| Compound | E_g (eV) |
|---|---|
| CaNbO2N | 2.0 |
| Ca2V2O7 | 2.67 |
| Ca12Al14O33 | 7.0 |
| Ba0.928Ca0.072Si2 | 1.17 |
| CaMnO3 | 1.55 |
| CaSiN2 (orthorhombic) | 4.16 |
| Ca3Ge13Rh4 | 0 |
| Ca5(PO4)2(SiO4) | 5.16 |
| CaTa2O6 | 4.0 |
| CaAu5 | 0 |